CeRhIn₅
Band gap: 0 eV

cerium trialuminide (CeAl₃)
Band gap: 0 eV

Ce₂PdIn₈
Band gap: 0 eV

CeRuSi
Band gap: 0 eV